The band gap of CuLa3GeS7 is around 2.57 eV. LaPt2Ge2 is metallic, so its band gap is 0 eV. The valence and conduction bands of CaLa2S4 are separated by 2.7 eV. What is the band gap of La2Ni2In? It has none, as it is a metal.